composition, source, unit cell
"LaNiPO (P4/nmm, 296 K)", experimental, "a = 4.046 Å, c = 8.1 Å, 16.58 Å³ per atom"
"ZnGeN2 (Pna21, ordered orthorhombic, wurtzite-derived, Pna21 setting)", experimental, "a = 6.44 Å, b = 5.467 Å, c = 5.191 Å"
"Mo7H20C6N2O23 (P2/c, 120 K)", experimental, 10.45 Å³ per atom
"EuF2 (Fm-3m, powder)", experimental, a = 5.84 Å
"Ca3Ru2O7 (Cmc21, 295 K)", experimental, a = 19.572 Å
"ZnH12C4N5Cl3 (P21/c, 173 K)", experimental, 11.30 Å³ per atom
"SrC2O10N8H12Cl2 (P-1, 153 K)", experimental, 10.60 Å³ per atom
Sr5Si3 (I4cm), experimental, "a = 8.055 Å, c = 15.688 Å, 31.81 Å³ per atom"
CuPd (Pm-3m), experimental, a = 2.988 Å
"Ca3Pt4Bi8 (Pbam, orthorhombic Ca3Pd4Bi8 type, 300 K)", experimental, "a = 10.868 Å, b = 17.039 Å, c = 4.143 Å"
"C12H12O4 (C2/m, 293 K)", experimental, "a = 13.58 Å, b = 6.437 Å, c = 5.895 Å"
"BaSi2PbO6 (Cmcm, 296 K)", experimental, "a = 5.509 Å, b = 15.45 Å, c = 7.287 Å, 15.51 Å³ per atom"
"C16H28N2O4 (C2/c, 180 K)", experimental, "a = 27.637 Å, b = 5.429 Å, c = 12.232 Å"
"C9H7NOS (P21/c, 296 K)", experimental, 10.31 Å³ per atom
"H20PbC6I4N2O2 (P21/c, 173 K)", experimental, 12.84 Å³ per atom
"Cs3Bi2Br9 (P-3m1, powder, layered vacancy-ordered perovskite, 300 K)", experimental, "a = 7.967 Å, c = 9.842 Å"
"FeCr2S4 (Fd-3m, powder, normal spinel)", experimental, a = 9.997 Å
"HC5S3BrO (P212121, 293 K)", experimental, "a = 3.95 Å, b = 10.568 Å, c = 18.064 Å, 17.14 Å³ per atom"
"Co0.928Pt1.072 (P4/mmm, film)", experimental, c = 3.723 Å
"NaYbO2 (R-3m, powder, 10 K)", experimental, "a = 3.345 Å, c = 16.459 Å"
SiS2 (Ibam), experimental, "a = 5.65 Å, b = 9.57 Å, c = 5.54 Å, 24.96 Å³ per atom"
"RbCu3P3O8F6 (C2/c, 120 K)", experimental, 13.07 Å³ per atom
"TaFeGe (Pnma, powder)", experimental, c = 7.258 Å
"Cs2ZnGe3S8 (P21/c, 293 K)", experimental, 27.55 Å³ per atom
MnP3O9 (Pccn), experimental, "a = 6.362 Å, b = 10.667 Å, c = 9.703 Å, 12.66 Å³ per atom"
KCuF3 (I4/mcm), experimental, "a = 5.863 Å, c = 7.847 Å, 13.49 Å³ per atom"
CsCu5S3 (P-421c), experimental, "a = 13.057 Å, c = 7.894 Å, 18.69 Å³ per atom"
CaMgC2O6 (R-3), experimental, "a = 4.811 Å, c = 16.047 Å, 10.72 Å³ per atom"
SnS0.09Se0.91 (Pnma), experimental, "a = 11.492 Å, b = 4.151 Å, c = 4.433 Å"
"C10H15N3O8 (P1, 291 K)", experimental, 8.78 Å³ per atom
Cs2MoO4 (Pnma), experimental, "a = 11.608 Å, b = 6.562 Å, c = 8.51 Å, 23.15 Å³ per atom"
ZnPd2 (Pnma), experimental, "a = 5.35 Å, b = 4.14 Å, c = 7.65 Å"